The valence and conduction bands of In0.93Ga0.07As are separated by 0.48 eV.

YbInCu4 is a metal ($E_g$ = 0 eV).

With a band gap of 1.21 eV, CuIn3Se5 is a semiconductor.

The band gap of In3Ir is 0 eV, as it is metallic.